By experiment, one obtains for La5Ti5O17.05 (P21/c) a unit cell of a = 7.86 Å, b = 5.53 Å, c = 31.48 Å.
Measurements on Ag2PS3 (P212121) yield a unit cell of a = 6.303 Å, b = 11.073 Å, c = 13.901 Å, 20.21 Å³ per atom.
Measurements on MgHo2Se4 (Fd-3m, powder, normal spinel) yield a unit cell of a = 11.551 Å.
Measurements on MnOOH (C2/m, powder, beta-MnOOH, monoclinic layered, 300 K) yield a unit cell of a = 5.654 Å, b = 2.891 Å, c = 4.835 Å.
Measurements on C18H12F4 (P-1, 183 K) yield a unit cell of a = 6.752 Å, b = 7.414 Å, c = 7.515 Å.
Measurements on Eu2Cd2As3 (C2/m, 300 K) yield a unit cell of 25.76 Å³ per atom.
Measurements on Gd2AlCo2 (Immm) yield a unit cell of a = 4.102 Å, b = 5.504 Å, c = 8.536 Å, 19.27 Å³ per atom.
Measurements on K5Li2NdF10 (Pnma) yield a unit cell of a = 20.65 Å, b = 7.779 Å, c = 6.902 Å, 15.40 Å³ per atom.
By experiment, one obtains for Bi2SeO2 (I4/mmm) a unit cell of a = 3.891 Å, c = 12.213 Å, 18.49 Å³ per atom.
By experiment, one obtains for Zr0.93Se2 (P-3m1) a unit cell of a = 3.77 Å, c = 6.135 Å.
Measurements on Dy2CuGe4O12 (P-1) yield a unit cell of 13.24 Å³ per atom.
By experiment, one obtains for Zn0.8Mn0.2Se (F-43m, film) a unit cell of a = 5.699 Å.
Measurements on ErCuZnP2 (P-3m1, 295 K) yield a unit cell of a = 3.947 Å, c = 6.464 Å.
Measurements on Ti3AlC2 (P63/mmc, powder, MAX phase (312)) yield a unit cell of c = 18.56 Å.
By experiment, one obtains for Sr4Bi2O (I4/mmm, 298 K) a unit cell of a = 4.995 Å.
Measurements on C4H5ON4 (P21/c, 173 K) yield a unit cell of 9.57 Å³ per atom.
Measurements on La3Ni2B2N2.9 (I4/mmm, 300 K) yield a unit cell of a = 3.719 Å, c = 20.522 Å.
Measurements on Li2TiF6 (P42/mnm) yield a unit cell of a = 4.63 Å, c = 8.935 Å, 10.64 Å³ per atom.
Measurements on WF5 (C2/m, 100 K) yield a unit cell of a = 9.496 Å, b = 14.182 Å, c = 5.071 Å.
By experiment, one obtains for Nb0.66Ti0.34N (Fm-3m, 10 nm) a unit cell of a = 4.312 Å.
Measurements on NaTiSe4 (P21/c) yield a unit cell of 23.86 Å³ per atom.
By experiment, one obtains for CePdSb (P63mc, hexagonal, ordered puckered Pd/Sb layers, 300 K) a unit cell of a = 4.607 Å, c = 7.937 Å.
By experiment, one obtains for CoTeO4 (P21/c, dirutile-type monoclinic, P21/c setting, 298 K) a unit cell of a = 5.564 Å, c = 5.542 Å.
By experiment, one obtains for U2Pt2Sn (P42/mnm) a unit cell of a = 7.668 Å, c = 7.389 Å.
By experiment, one obtains for C12H20N14Ni (P-1, 173 K) a unit cell of 8.87 Å³ per atom.
By experiment, one obtains for LiCaAl3N4 (I41/a, 293 K) a unit cell of a = 11.16 Å, c = 12.865 Å, 11.13 Å³ per atom.
Measurements on AsPd3Pb2 (Cmc21) yield a unit cell of a = 11.857 Å, b = 6.861 Å, c = 5.808 Å, 19.69 Å³ per atom.
By experiment, one obtains for WSCl4 (P-1) a unit cell of 26.27 Å³ per atom.
Measurements on Yb5Co4Si14 (P21/c) yield a unit cell of 15.66 Å³ per atom.
By experiment, one obtains for VTeO4 (P21/c) a unit cell of 12.78 Å³ per atom.
By experiment, one obtains for Rb2PdI2Br4 (I4/mmm) a unit cell of a = 8.41 Å, c = 9.023 Å, 35.45 Å³ per atom.
Measurements on EuIn2P2 (P63/mmc, 90 K) yield a unit cell of a = 4.083 Å, c = 17.595 Å, 25.40 Å³ per atom.